LiI
Band gap: 6.1 eV

CsI
Band gap: 6.2 eV

Pb0.9Cd0.1I2
Band gap: 2.4 eV

CsIO3
Band gap: 4.2 eV

BiTeI
Band gap: 0.38 eV

Rb2SnBr5.5I0.5
Band gap: 2.29 eV

AgI (wurtzite)
Band gap: 3.0 eV

Cs4PbI6
Band gap: 3.38 eV

PbI2
Band gap: 2.32 eV

Cs2TiBr2I4
Band gap: 1.04 eV